Cesium cadmium trichloride (CsCdCl₃) is known to have a bandgap of 4.75 eV.

For La₃Se₄Cl, the bandgap is 1.75 eV.

For K₂SbF₂Cl₃, the bandgap is 4.01 eV.

It takes 6.56 eV to lift an electron across the bandgap of Ba₂B₅O₉Cl.